| Compound | Gap (eV) |
|---|---|
| TaON (P21/c) | 2.4 |
| copper tantalum selenide (Cu3TaSe4) | 2.35 |
| TlTaS3 | 0.78 |
| tantalum | 0 |
| TaCuS3 | 1.24 |
| Ta3Au | 0 |
| tantalum trialuminide (TaAl3) | 0 |
| Mn4Ta2O9 | 3.5 |
| LiNb0.94Ta0.06O3 | 3.87 |
| Ta2PdSe6 | 0 |